## Cu3Cd2In3S8 (F-43m)
Measured results
band gap: 1.43 eV

## PbTe0.5Se0.35S0.15 (Fm-3m, diffuse reflectance)
Measured results
band gap: 0.33 eV

## BiOBr0.625I0.375 (P4/nmm, diffuse-reflectance absorption edge)
Measured results
band gap: 1.84 eV

## ZnCu2SnSe4 (I-4, film)
Measured results
band gap: 1.08 eV